Some typical values of the band gap are 3.2 eV for Hg₃Se₂Cl₂, 2.1 eV for C₄H₁₉Cs₁₉Hg₇N₄Se₁₉, 1.95 eV for HgGa₂Se₄, 3.5 eV for Hg₂Cl₂, 0 eV for Hg₅Tl₇, 1.0 eV for Ag₆HgSiSe₆, 1.57 eV for Tl₂Hg₃Se₄, 0 eV for Hg₃Li, 0.9 eV for Tl₂Hg₃Te₄ and 1.93 eV for Hg₃Te₂I₂.